Zinc silicate (Zn₂SiO₄) is an insulator with a band gap of 5.4 eV.

UAu₂Si₂ is a metallic conductor, and has no band gap.

Triiron silicide is metallic, so its band gap is 0 eV.

For U₂Co₃Si₅, the band gap is zero.

The band gap of TaGe1.5Si0.5 is 0 eV, as it is metallic.

Take the band gap of rhenium disilicide to be 0.13 eV.